| Compound | Band gap (eV) |
|---|---|
| PdPAs | 0.45 |
| NdOs4As12 | 0 |
| K2Cr3As3 | 0 |
| RhAsS | 1.2 |
| rhodium diarsenide | 1.15 |
| LiAsSe2 | 1.06 |